BiB2O4F exhibits a gap of 4.43 eV.

The gap of CoCr2O4 is 2.5 eV.

The gap of OV3Zr3 is 0 eV, as it is metallic.

For Ba3In2Cu2Se2O5, Eg = 1.32 eV.

What is the gap of UO3? It is 2.3 eV.

CsTe2O6 is characterized by a gap of about 1.36 eV.